Reported measurements

compound	melting point (measured) [K]
Tb26Ru8In9 (P4/mbm, polycrystal)	1304
BiI3 (R-3)	681.8
C4H4N4O (P21/c)	308
Cs3Sb2I9 (P63/mmc, polycrystal)	890